Reported measurements

[experimental] IrGe (Pnma): superconducting temperature = 4.7 K
[experimental] LaRhP (I41md): superconducting temperature = 2.5 K
[experimental] Os (P63/mmc): superconducting temperature = 0.7 K
[experimental] YHg3 (P63/mmc, give or take 0.1, from the specific heat, on single crystals): superconducting temperature = 1 K
[experimental] RuB2 (Pmmn, by magnetic susceptibility, on a polycrystal): superconducting temperature = 1.5 K
[experimental] CoLa3 (Pnma): superconducting temperature = 4.5 K
[experimental] Zr4Pd2O (Fd-3m, by electrical resistivity, on a polycrystal): superconducting temperature = 2.73 K
[experimental] Mo3Sb7 (Im-3m, in the slightly tetragonal phase below 53 K, by heat capacity, on a single crystal): superconducting temperature = 2.35 K
[experimental] Bi2Pd (C2/m): superconducting temperature = 1.7 K
[experimental] Mo6Se8Tl (R-3): superconducting temperature = 12.2 K
[experimental] CaPtSi3 (I4mm, from the heat capacity's onset, on a polycrystal with impurity phases): superconducting temperature = 2.3 K
[experimental] HfAlNi2 (Fm-3m): superconducting temperature = 0.74 K
[experimental] V3Si (Pm-3n, in the tetragonal phase that forms on cooling, by dilatometry, on a single crystal): superconducting temperature = 16.8 K
[experimental] Nb6Sn5 (Immm): superconducting temperature = 2.07 K
[experimental] Zr2Ru3Si4 (C2/c, by resistivity, magnetisation and heat capacity, on a polycrystal): superconducting temperature = 5.5 K
[experimental] Nb3Ir (Pm-3n): superconducting temperature = 1.7 K
[experimental] Sn(Mo3S4)2 (R-3, by AC susceptibility, on a single crystal): superconducting temperature = 14.2 K
[experimental] LaIr2Si2 (P4/nmm, by heat capacity, on a polycrystal): superconducting temperature = 1.24 K
[experimental] PdGa5 (I4/mcm, by magnetisation and heat capacity): superconducting temperature = 1.6 K
[experimental] Pb(Mo3S4)2 (R-3, by AC susceptibility, on a single crystal): superconducting temperature = 14.9 K
[experimental] LaPd2Ge2 (I4/mmm, at the onset of the transition, from the heat capacity, on a polycrystal): superconducting temperature = 1.1 K
[experimental] SrGe3 (I4/mmm): superconducting temperature = 6 K
[experimental] LaNiSi (I41md, by magnetic susceptibility, on a polycrystal): superconducting temperature = 1.25 K
[experimental] BaPb3 (R-3m, by heat capacity, on a single crystal): superconducting temperature = 2.2 K